Table 7. Bandgap of some solids
Material	$E_g$ (eV)
Rb2Au2Cd2S4	2.81
RbPAuSe3	1.95
SrAuSi3	0
UAu2In	0
AuGa	0
AuTl	0
Ag3AuTe2	0.58
AuSe	0.6
Cs2Au2Br6	1.6
AuTl2	0